Pr2O3
Bandgap: 3.8 eV

Pb2Ti4O9F2
Bandgap: 3.0 eV